For CePt2In7, the band gap is zero.

Mn3Pt has a band gap of 0 eV. It is a metal.